Sr₂MoO₄ is a metal, with no band gap.

KSrPS₄ exhibits a band gap of 3.92 eV.

SrNi₂Ge₂ has no band gap: it is a metal.

Take the band gap of Sr₂V₂Se₃O₁₃ to be about 2.96 eV.